NpSn3 is a metal ($E_g$ = 0 eV).

The accepted value for the band gap of Cs2SnI5.28Br0.72 is around 1.29 eV.